For Ti2Rh, the gap is zero. Ba2ZrTiO6 is a wide-gap material. Its gap is around 3.3 eV. Ti0.75Zr0.25 is metallic, so its gap is 0 eV. Ti0.96Cu0.04O2 possesses a gap of 3.06 eV. For MgTi(NiSb)2, the gap is around 0.22 eV. TiIrSb exhibits a gap of 2.4 eV.